composition	value (lab-measured) [A]
SnO2 (Pa-3, powder): Lattice constant c of the CaCl2-type (Pnnm) polymorph of SnO2 under a pressure of 13.6 GPa at room temperature. Absolute value under pressure, not a change from Pa-3	3.1443